What is the forbidden gap of KHgC₄? It has none, as it is a metal. The forbidden gap of K₃AgSn₃Se₈ is around 1.8 eV. E_g((K₃I)SmB₁₂(GaS₄)₃) = 2.35 eV. KTbSe₄ has a 1.65 eV forbidden gap. The valence and conduction bands of K₇NbAs₄ are separated by 1.8 eV. The valence and conduction bands of KHfCuSe₃ are separated by 1.3 eV. The conduction band of KCl lies 8.5 eV above its valence band. For KFeS₂, the forbidden gap is 0.35 eV. How wide is the forbidden gap in K₂HC₃N₃O₃? It's 4.94 eV. For CaKFe₄As₄, the forbidden gap is zero.